Laboratory data

When RbBr (Fm-3m, at 298 K) is measured, the transverse speed of sound is 1.4 km/s. When CuGaTe2 (I-42d, polycrystal) is measured, the transverse speed of sound is 2.115 km/s. Researchers measured MgO (Fm-3m) and found that its transverse speed of sound is 6.05 km/s.